The conduction band of Sr2ZnGe2O7 lies 4.31 eV above its valence band.

The accepted value for the band gap of YZnAsO is approximately 1.9 eV.